Ag₂MnSnS₄
Band gap: 2.0 eV

Ca₃Mn₂O₇
Band gap: 1.29 eV

BaMnSnS₄
Band gap: 1.9 eV

LuMnO₃
Band gap: 1.1 eV